Table 2. Bandgap of some solids
Material	Eg (eV)
Pb19As26S58	1.59
Ba2SnS3F2	3.21